Sr0.97La0.03TiO3 is known to have a band gap of approximately 3.12 eV. La4Ge3S6O6 is a wide-gap material whose band gap is 3.67 eV. The valence and conduction bands of AgLa3GeS7 are separated by 2.5 eV. Lanthanum monotelluride has a band gap of 0 eV. It is a metal.